Laboratory data

formula & method & unit cell \\
\hline
H5C6NO3 (P21/c, 90 K) & experiment & 9.3 Å³ per atom \\
CuH12N2O12 (P-1, 93 K) & experiment & 8.6 Å³ per atom \\
VB2 (P6/mmm, 295 K) & experiment & a = 3 Å, c = 3.06 Å, 7.9 Å³ per atom \\
NaTiSi2O6 (C2/c) & experiment & 10.9 Å³ per atom \\
Ca2FeMoO6 (P21/c) & experiment & 11.5 Å³ per atom \\
Ba2TiZrO6 (Pm-3m) & experiment & a = 4.1 Å \\
CuCo2S4 (Fd-3m, nanostructure) & experiment & a = 9.45 Å \\
NdCo4Ga (P6/mmm, 295 K) & experiment & a = 5.07 Å, c = 4.02 Å \\
NH6CoC6PO3 (P-1, 180 K) & experiment & 10.3 Å³ per atom \\
ErCrO4 (I41/amd) & experiment & a = 7.05 Å, c = 6.19 Å, 12.8 Å³ per atom \\
Cu0.96Ni5.04Sn2 (Pmmn) & experiment & a = 5.38 Å, b = 4.3 Å, c = 4.51 Å \\
ZrTi(PbO3)2 (P4mm) & experiment & a = 4.04 Å, c = 4.13 Å \\